formula	unit cell (measured)
CaMnF5 (P2/c, 293 K)	14.28 Å³ per atom
Ba3YbB3O9 (P63cm)	a = 9.411 Å, c = 17.481 Å, 13.97 Å³ per atom
HgPt2Se3 (P-3m1, powder)	a = 7.348 Å, c = 5.295 Å
PH8C5N2ClO4 (P21/c, 293 K)	10.62 Å³ per atom
C4H5N2 (P21/c, 293 K)	9.41 Å³ per atom
ErAu2 (I4/mmm)	a = 3.662 Å, c = 8.92 Å, 19.94 Å³ per atom
AgH3C4IN (P-1, 110 K)	a = 4.592 Å, b = 7.819 Å, c = 9.325 Å
Al4C3 (R-3m)	a = 3.329 Å, c = 24.98 Å, 11.42 Å³ per atom
MoSe2Cl12 (Fdd2)	a = 11.538 Å, b = 12.677 Å, c = 21.474 Å, 26.17 Å³ per atom
C20H21NO2 (P-1, 130 K)	8.81 Å³ per atom
Li8P2S (Fm-3m, disordered anti-fluorite solid solution, 296 K)	a = 5.96 Å
FeC6O2N10H8S2 (P-1, 173 K)	11.85 Å³ per atom